Measured properties

Experiment gives LiInS2 (Pna21, from 293 to 328 K, by optical interferometry, on a single crystal) a piezoelectric coefficient d33 of 7.5 pC/N.